For Tl2SiS3, the band gap is 2.6 eV. It takes around 1.65 eV to lift an electron across the band gap of Zr0.8Ti0.2S3. Cd(LuS2)2 is a semiconductor with a band gap of approximately 2.5 eV. The valence and conduction bands of Li4SnS4 are separated by approximately 3.54 eV. PbTe0.5Se0.35S0.15 is a narrow-gap material whose band gap is about 0.33 eV. Cu0.88Ga0.815Ge0.17S2 has a band gap of 2.15 eV. Ag2SO3 is a wide-gap material whose band gap is 3.31 eV. Sn4Se3S is known to have a band gap of 0.94 eV. Cu2SrGeS4 is known to have a band gap of 2.8 eV. The valence and conduction bands of HgSO4 are separated by 4.13 eV.